{"formula": "Zn(GaSe2)2 (I-4, 295 K): Initial slope of the frequency of the highest transverse optical Raman mode (259.0 cm-1, mixed E and B symmetry) with hydrostatic pressure (not shear), the linear term of a quadratic fit; positive means the mode stiffens on compression", "source": "measured", "value [cm-1/GPa]": 5.3}
{"formula": "Zn(IO3)2 (P21, powder, monoclinic): A mode at 111 cm-1, zero-pressure slope", "source": "measured", "value [cm-1/GPa]": 8.6}
{"formula": "Co(HO)2 (P-3m1, powder): Pressure slope of the Raman frequency of the A1g Co-O lattice mode of beta-Co(OH)2, from a linear fit to spectra measured up to about 10 GPa (compression in a diamond anvil cell with no pressure medium, not biaxial strain); positive means the mode stiffens under compression; stated uncertainty 2.44 cm-1/GPa", "source": "measured", "value [cm-1/GPa]": 5.25}
{"formula": "Y2O3 (Ia-3, nanostructure, C-type cubic bixbyite, 300 K): Fg14", "source": "measured", "value [cm-1/GPa]": 4.78}
{"formula": "SmCrO3 (Pnma, powder, orthorhombic perovskite, 300 K): Ag(4) octahedral rotation mode", "source": "measured", "value [cm-1/GPa]": 1.45}
{"formula": "C14H10 (P21): Pressure slope of the Raman frequency of the intermolecular lattice mode L1 of phenanthrene in the ambient P21 phase, 0 to 2.3 GPa at room temperature (positive: the mode stiffens on compression; no pressure medium)", "source": "measured", "value [cm-1/GPa]": 27.7}
{"formula": "LiNbO3 (R3c, ferroelectric): E(TO2), uniaxial compression along x, Z(YY)Z geometry; positive = hardening under compression", "source": "measured", "value [cm-1/GPa]": 1.68}
{"formula": "EuFeO3 (Pnma, powder, orthorhombic perovskite): in-phase octahedra tilt mode, 0-20 GPa", "source": "measured", "value [cm-1/GPa]": 1.1}
{"formula": "EuCrO3 (Pnma, polycrystal): pressure coefficient of the Ag(1) Cr-O antistretching Raman mode", "source": "measured", "value [cm-1/GPa]": 5.69}
{"formula": "InP (F-43m, doped, zinc blende, 300 K): LO, linear term of quadratic fit", "source": "measured", "value [cm-1/GPa]": 5.001}
{"formula": "C2H6O6 (P21/c, powder): Pressure slope dν/dP of the Raman C=O stretching mode at 1740 cm-1 in α-oxalic acid dihydrate, from ambient pressure to 2 GPa (phase I); negative means softening under compression", "source": "measured", "value [cm-1/GPa]": -5.05}
{"formula": "YMnO3 (P63cm, powder, hexagonal, 298 K): E1 IR mode near 310 cm-1", "source": "measured", "value [cm-1/GPa]": 2.74}
{"formula": "Sb2Te3 (R-3m): Pressure coefficient dω/dP of the lower A1g Raman mode (68.4 cm-1) under hydrostatic pressure, linear fit from ambient pressure to about 3.5 GPa at room temperature; positive means the mode stiffens", "source": "measured", "value [cm-1/GPa]": 4.5}
{"formula": "Al2O3 (R-3c): Pressure slope of the Eg Raman mode at 448.7 cm-1 in sapphire, up to 1 GPa; positive means the frequency rises under hydrostatic compression", "source": "measured", "value [cm-1/GPa]": 1.66}
{"formula": "Sb2S3 (Pnma, powder, 295 K): Linear coefficient, at zero pressure, of the 194 cm-1 Ag Raman mode's frequency under hydrostatic pressure (not uniaxial stress); positive means stiffening on compression", "source": "measured", "value [cm-1/GPa]": 3.67}
{"formula": "BaMoO4 (I41/a, powder): Pressure coefficient dω/dP of the ν4 (Bg) MoO4 bending Raman mode at 343 cm-1 in scheelite BaMoO4, under hydrostatic pressure up to about 6 GPa; positive means it stiffens on compression", "source": "measured", "value [cm-1/GPa]": 3.05}
{"formula": "TiTa2O7 (C2/m, powder, monoclinic 3x3 shear ReO3 structure, 300 K): 895 cm-1 Ta-O mode (unit implied)", "source": "measured", "value [cm-1/GPa]": 5.52}
{"formula": "GeO2 (P3221, powder): Pressure slope of the frequency of the 327 cm-1 Raman mode of quartz-type GeO2 (positive = stiffens under compression)", "source": "measured", "value [cm-1/GPa]": 2.1}
{"formula": "GaCuO2 (R-3m): Pressure coefficient dω/dP of the Raman-active Eg mode (368 cm-1 at ambient pressure); positive means the mode stiffens under compression", "source": "measured", "value [cm-1/GPa]": 2.78}
{"formula": "SrTiO3 (I4/mcm, tetragonal perovskite, 300 K): B1g+Eg first-order modes, approximate slope up to 47 GPa", "source": "measured", "value [cm-1/GPa]": 1.5}
{"formula": "HfS2 (P-3m1, 295 K): Linear pressure coefficient of the A1g Raman mode (340.2 cm-1 at zero pressure) of bulk 1T-HfS2, hydrostatic pressure up to 10 GPa at room temperature (positive = stiffens)", "source": "measured", "value [cm-1/GPa]": 4.71}
{"formula": "HfS2 (P-3m1, 295 K): Linear pressure coefficient of the Raman A1g mode frequency (344.0 cm-1 at zero pressure) under hydrostatic compression of the low-pressure 1T phase; positive means the mode stiffens", "source": "measured", "value [cm-1/GPa]": 4.36}
{"formula": "Bi2Se3 (C2/m): Pressure coefficient of the lowest observed Raman mode, Ag(3) (78 cm-1 at 9.8 GPa), of monoclinic C2/m beta-Bi2Se3 between about 10 and 19 GPa at room temperature; positive means the frequency rises with pressure", "source": "measured", "value [cm-1/GPa]": 0.68}
{"formula": "LaAgSb2 (P4/nmm): Pressure coefficient of the frequency of the B1g(2) Raman mode (the higher of the two B1g modes) at 300 K (positive means it hardens under compression)", "source": "measured", "value [cm-1/GPa]": 1.9149}
{"formula": "GeO2 (P3221, powder): Pressure slope of the frequency of the E Raman mode at 583 cm-1 (TO; same slope listed for its 595 cm-1 LO partner) of quartz-type GeO2 (positive = stiffens under compression)", "source": "measured", "value [cm-1/GPa]": 8.2}
{"formula": "LuCrO3 (Pnma, polycrystal): pressure coefficient of the Ag(1) Cr-O antistretching Raman mode", "source": "measured", "value [cm-1/GPa]": 4.2}
{"formula": "MgTiO3 (R-3, powder, 295 K): Pressure slope of the Raman mode at 306 cm-1 (TiO6 translation, assigned Eg by the authors), linear fit from 0 to 12 GPa; positive means the frequency rises on compression", "source": "measured", "value [cm-1/GPa]": 2.006}
{"formula": "BiTeCl (P63mc, hexagonal layered low-pressure phase): E2 (first), linear coefficient at zero pressure", "source": "measured", "value [cm-1/GPa]": 3.8}
{"formula": "CoF2 (P42/mnm): Pressure coefficient of the A1g Raman mode (364.2 cm-1 at zero pressure) of rutile CoF2 under hydrostatic pressure, not biaxial strain, at room temperature up to 3.6 GPa; positive means the mode stiffens on compression", "source": "measured", "value [cm-1/GPa]": 8.4}
{"formula": "ZrSiS (P4/nmm, tetragonal PbFCl-type): Eg(3) at 347 cm-1", "source": "measured", "value [cm-1/GPa]": 4.99}
{"formula": "Y2O3 (Ia-3, nanostructure): Linear pressure coefficient of the strongest Raman mode of cubic Y2O3 (Fg, 377.2 cm-1 at zero pressure) in 37 nm particles; positive means the frequency rises with pressure", "source": "measured", "value [cm-1/GPa]": 3.65}
{"formula": "CeSiO4 (I41/amd, powder, zircon, 300 K): SiO4 internal mode nu1 (first table column)", "source": "measured", "value [cm-1/GPa]": 4.9}